Ni3V2O8 exhibits a band gap of 2.29 eV.

NaV2O5's band gap is around 0.9 eV.

The valence and conduction bands of ScV0.5P0.5O4 are separated by about 3.46 eV.

V3Pd has a band gap of 0 eV. It is a metal.

Na3VS4 is a semiconductor. Its band gap is 2.1 eV.

For V3In, the band gap is zero.

V3B2 is metallic, so its band gap is 0 eV.

V3Ge2 is a metal, with no band gap.

Na2CaV4O12 ($E_g$ = 2.92 eV) is a semiconductor.

Consider VAl(TeO4)2, which has a band gap of 2.9 eV.